Reported measurements

Cu2ZnSnSe4 (I-4, tetragonal (kesterite or stannite), spectroscopic ellipsometry, 300 K) | measured | band gap 0.95 eV
Lu2O3 (Ia-3, optical spectra (Kimura et al. 2000)) | measured | band gap 5.79 eV
Cs2PtI6 (Fm-3m, powder, experimental gap) | measured | band gap 1.3 eV
MoO3 (Pnma, orthorhombic layered) | measured | band gap 3.0 eV
Sb2S3 (Pnma, nanostructure, optical absorption) | measured | band gap 1.63 eV
LaSeF (P63/mmc, powder, diffuse reflectance) | measured | band gap 2.81 eV
Al0.09In0.91Sb (F-43m, film, FTIR transmission, 4.2 K) | measured | band gap 0.43 eV
CuInSe2 (I-42d, film, chalcopyrite, photoluminescence, 300 K) | measured | band gap 0.99 eV
Li2CoSn3S8 (Fd-3m, powder, spinel, UV-vis diffuse reflectance) | measured | band gap 1.36 eV
BaCuTeF (P4/nmm) | measured | band gap 2.3 eV
KMnCuTe2 (I4/mmm, diffuse reflectance at room temperature) | measured | band gap 0.95 eV
GaP (F-43m, nanostructure, zincblende, monochromated low-loss STEM-EELS) | measured | band gap 2.3 eV
Al0.219Ga0.781As (F-43m, zinc blende, photoluminescence, 293 K) | measured | band gap 1.7 eV
Hg0.755Cd0.245Te (F-43m, optical transmission, 300 K) | measured | band gap 0.23 eV
AlN (P63mc, film, wurtzite, photoluminescence) | measured | band gap 6.12 eV
AgInO2 (R-3m, 3-layer polytype, powder, diffuse reflectance) | measured | band gap 2.05 eV